Another example is Zn0.07Cd0.93S, with a band gap of 2.5 eV. Another example is Sr2ZnCu2(SO)2, with a band gap of about 2.7 eV. With a band gap of 2.6 eV, In2O3(ZnO)3 is a semiconductor. For Li0.1Zn0.9Ge1.1Ga0.9N3, the band gap is around 3.1 eV.